NdNiO2 (P4/mmm) by measurement -> unit cell a = 3.921 Å, c = 3.281 Å, 12.61 Å³ per atom
YbInAu (P-62m) by measurement -> unit cell a = 7.708 Å, c = 4.027 Å, 23.02 Å³ per atom
Ba1.2Sr0.8SnO4 (I4/mmm, 295 K) by measurement -> unit cell a = 4.102 Å, c = 13.042 Å
NaS2NO4F2 (P21/c, 298 K) by measurement -> unit cell 14.50 Å³ per atom
H7C6ClO3 (Pnma, 213 K) by measurement -> unit cell a = 9.676 Å, b = 6.579 Å, c = 11.215 Å, 10.50 Å³ per atom
CaAl2Si3H6O13 (Cc, 293 K) by measurement -> unit cell 11.43 Å³ per atom
Na2Si2O5 (P21/c) by measurement -> unit cell 13.64 Å³ per atom
RbCrF5 (Pmc21, 200 K) by measurement -> unit cell a = 5.515 Å, b = 7.653 Å, c = 10.181 Å
K2TaCl6 (P4/mnc, tetragonal, 100 K) by measurement -> unit cell a = 6.849 Å, c = 10.248 Å
H4NClO4 (Pnma) by measurement -> unit cell a = 9.231 Å, b = 5.813 Å
CsAg2BiS3 (P21/c) by measurement -> unit cell 26.34 Å³ per atom
Tb2O3 (I213) by measurement -> unit cell a = 10.72 Å, 15.40 Å³ per atom
CaSiO3 (C2/c) by measurement -> unit cell 13.27 Å³ per atom
Zr0.852Y0.148O1.926 (Fm-3m, 295 K) by measurement -> unit cell a = 5.134 Å
BaPSe3 (P21/c) by measurement -> unit cell a = 7.046 Å
ScCuO2 (P63/mmc, 300 K) by measurement -> unit cell a = 3.219 Å, c = 11.404 Å, 12.79 Å³ per atom
Bi4BrCl3O4 (P4/nmm) by measurement -> unit cell a = 3.891 Å, c = 7.514 Å
Ba2V2FeHO9 (P21/m, 293 K) by measurement -> unit cell 13.64 Å³ per atom
MnAu2 (I4/mmm) by measurement -> unit cell c = 8.759 Å
YAl3 (P63/mmc) by measurement -> unit cell a = 6.276 Å, c = 4.582 Å
Na2W2O7 (Cmce) by measurement -> unit cell a = 7.216 Å, b = 11.899 Å, c = 14.716 Å, 14.36 Å³ per atom
Na4B9Se9 (P21/c) by measurement -> unit cell 20.66 Å³ per atom
KReF6 (R-3, powder) by measurement -> unit cell c = 7.537 Å
Cs2NaCrF6 (R-3m) by measurement -> unit cell a = 6.243 Å, c = 30 Å, 16.88 Å³ per atom